EuPd2Sb2
Forbidden gap: 0 eV

LaVSb3
Forbidden gap: 0 eV